For Cs₂Cd₃Te₄, $E_g$ = 2.45 eV. Cd0.9Be0.1Te has a 1.72 eV band gap. Zn₂Te₃O₈ is characterized by a band gap of about 3.75 eV. Another example is Cd(InTe₂)₂, with a band gap of approximately 1.15 eV.